Forbidden gap
- Li2CdSiS4: 3.76 eV
- Bi2OS2: 0.99 eV
- Cu2ZnSn0.5Ge0.5S4: 1.94 eV
- Cr2S3: 0.9 eV
- TiS3: 1.07 eV
- PdS: 1.6 eV